The valence and conduction bands of TlFeTe2 are separated by 0.42 eV. Take the forbidden gap of Tl2Ge2S5 to be 2.6 eV. TlPb2Br0.5I4.5 has a 2.39 eV forbidden gap. Consider TlErP2Se6, which has a forbidden gap of approximately 2.13 eV. $E_g$(CsTl0.84Cl3) = 2.5 eV. For AuTl, the forbidden gap is zero. ThTl3 has no forbidden gap: it is a metal. Tl2Hg3Se4 possesses a forbidden gap of approximately 1.57 eV. The forbidden gap in Tl2In2SeS3 amounts to 2.19 eV. The forbidden gap in Tl2Mn2O7 amounts to around 1.6 eV.